Values from experiment

## CaMgSi2O6 (C2/c, clinopyroxene)
Experimental results
bulk modulus: 113 GPa

## CrB2 (P6/mmm)
Experimental results
bulk modulus: 228 GPa

## YH2 (Fm-3m, polycrystal)
Experimental results
bulk modulus: 85.34 GPa

## Ca(OH)2 (P-3m1, trigonal portlandite (brucite group))
Experimental results
bulk modulus: 32.4 GPa

## LaAlNi4 (P6/mmm, 0 K)
Experimental results
bulk modulus: 129.2 GPa

## B4C (R-3m, rhombohedral boron carbide)
Experimental results
bulk modulus: 243 GPa

## SiO2 (P42/mnm, rutile-type (stishovite))
Experimental results
bulk modulus: 302 GPa

## FeSiO3 (Pbca, 295 K)
Experimental results
bulk modulus: 101 GPa

## Sm2O3 (C2/m, powder)
Experimental results
bulk modulus: 153 GPa

## LuFe4Ge2 (P42/mnm, powder, ZrFe4Si2-type)
Experimental results
bulk modulus: 160 GPa

## YbP (Fm-3m, powder, 295 K)
Experimental results
bulk modulus: 104 GPa

## LaH2 (Fm-3m, at room temperature, by high-pressure x-ray diffraction)
Experimental results
bulk modulus: 66.7 GPa